Laboratory data

## Sn (Fd-3m, film): Ge fraction x above which epitaxial diamond-cubic Sn(1-x)Ge(x) films on InSb(001) partly separate into coherent alpha-Sn and alpha-GeSn; 120 nm films with less Ge have excellent crystallinity. This is a metastable, substrate-stabilised limit, not the equilibrium solubility
Experimental results
value: 0.1 Ge atomic fraction

## GaAs (F-43m, film): Approximate Ge fraction x in metastable (GaAs)1-x(Ge2)x, with Ge replacing both Ga and As, above which the zinc-blende structure gives way to the diamond structure
Experimental results
value: 0.35 Ge atomic fraction